Energy gap
- KHg: 0 eV
- mercury thioindate: 2.0 eV
- Hg4BiS2Cl5: 2.52 eV
- SrHgGeSe4: 2.42 eV
- HgIn2Te4: 0.86 eV
- CsHgBr3: 3.0 eV
- Cs2HgSn3S8: 2.72 eV
- Cu2HgSnS4: 0.9 eV
- Hg3S2Cl2: 2.56 eV
- Cs2HgGe3S8: 3.27 eV